Cs2MgGe3Se8
Band gap: 2.04 eV

CsZnPrTe3
Band gap: 2.12 eV

CsBe2BO3F2
Band gap: 8.23 eV

CsPb2Cl3.57Br1.43
Band gap: 4.1 eV

CsPbBr0.3Cl2.7
Band gap: 2.86 eV

Cs2NaVCl6
Band gap: 2.64 eV